{"formula": "SrFeO3 (Pm-3m): Co fraction x in SrFe1-xCoxO3 from which the ground state is ferromagnetic (Curie temperatures of 245 to 337 K over that range); between x = 0.05 and 0.2 it is a cluster glass", "source": "experimental", "value [Co fraction x on the Fe site]": 0.2}